The bandgap of Ba₂As₂Se₅ is 1.45 eV. The bandgap of CaPtAs is 0 eV, as it is metallic.